Ba2InO3F is characterized by a band gap of about 4.28 eV.

It takes 2.2 eV to lift an electron across the band gap of argentic fluoride.

The valence and conduction bands of antimony trifluoride are separated by 4.3 eV.

SnB2O3F2 is an insulator with a band gap of approximately 5.1 eV.

The accepted value for the band gap of Na3Sn2ClF6 is 3.88 eV.

Barium magnesium tetrafluoride is an insulator whose band gap is about 9.5 eV.